composition	value (measured) [GPa/K]
CaMg(CO3)2 (R-3, powder): Temperature derivative of the isothermal bulk modulus, dK/dT (uncertainty 0.004), from a pressure-volume-temperature fit up to about 7 GPa and 1073 K. It equals K squared times the pressure derivative of the volume thermal expansion coefficient, so the negative sign means that thermal expansion falls as pressure rises	-0.025
SiO2 (P42/mnm, polycrystal): Temperature derivative of stishovite's isothermal bulk modulus, (dK_T/dT)_P, from P-V-T data up to 10 GPa and 1273 K. It equals K_T^2 times the pressure derivative of the volume thermal expansion coefficient (K_T = 294 GPa), so the negative sign means that expansion falls under pressure. Uncertainty 0.011 GPa/K	-0.041